Experimental results

[experimental] C17H15N5O2 (P1, 120 K): unit cell = 9.5 Å³ per atom
[experimental] CsCaCl3 (I4/mcm, powder, tetragonal perovskite, 5 K): unit cell = a = 7.59 Å, c = 10.8 Å
[experimental] C7H8N2O4 (P-1, 294 K): unit cell = 10.0 Å³ per atom
[experimental] H13C5SN3O6 (P-1, 120 K): unit cell = 8.8 Å³ per atom
[experimental] CsAgSe4 (P212121): unit cell = a = 5.86 Å, b = 9.09 Å, c = 13.88 Å
[experimental] Nd2Ta2O9 (P21/c): unit cell = 13.9 Å³ per atom
[experimental] C10H8N3O6V (C2, 293 K): unit cell = 10.3 Å³ per atom
[experimental] BaBPO5 (P3221): unit cell = a = 7.11 Å, c = 6.99 Å, 12.8 Å³ per atom